Take the energy gap of Mg2PN3 to be about 5.0 eV. The energy gap of C4H4N6O5 is about 2.45 eV. NdHfO2N (Eg = 3.4 eV) is a wide-gap material. The valence and conduction bands of Zr3N4 (I-43d) are separated by about 1.6 eV.